The valence and conduction bands of Gd2TiZnO6 are separated by 3.8 eV.

With a band gap of about 2.44 eV, Cs2TiAg2S4 is a semiconductor.